Sr2IrO4's bandgap is approximately 0.62 eV. IrTe2 has no bandgap: it is a metal. It takes 0.5 eV to lift an electron across the bandgap of Pr3IrO7. The accepted value for the bandgap of IrP2 is around 1.1 eV.